| Compound | Bandgap (eV) |
|---|---|
| NaInO2 | 3.9 |
| Na2In2SiS6 | 3.27 |
| NaSn2As2 | 0 |
| NaSbS2 | 1.73 |